How wide is the band gap in chromium(III) tantalate? It's approximately 2.82 eV. The accepted value for the band gap of SrBi₂O₆ is around 1.93 eV. Lithium metaniobate (LiNbO₃)'s band gap is 4.0 eV. Another example is Pr₂TeO₆, with a band gap of 3.7 eV. $E_g$(ScCuCa0.03O2) = 3.9 eV. ScV0.1P0.9O4 is a wide-gap material whose band gap is approximately 4.24 eV.